Values from experiment

| formula | unit cell, measured |
|---|---|
| Ca5Si2N6 (C2/m, 293 K) | 14.3 Å³ per atom |
| TlF (P4/nmm) | a = 3.78 Å, c = 6.12 Å, 21.9 Å³ per atom |
| Gd3Si2S8Br (C2/c) | 22.1 Å³ per atom |
| TaP (I41md, body-centred tetragonal, non-centrosymmetric, 300 K) | a = 3.32 Å, c = 11.34 Å |